The band gap of Cu2SrSiS4 is around 3.04 eV.

Sr2F2Bi0.667S2's band gap is approximately 1.85 eV.

SrNi2Ge2 is metallic, so its band gap is 0 eV.

Sr3.00N0.92O0.060Sb1.00 is known to have a band gap of about 1.15 eV.

SrCrO4 is characterized by a band gap of approximately 2.44 eV.

SrSn0.8Al0.2O3 exhibits a band gap of around 4.0 eV.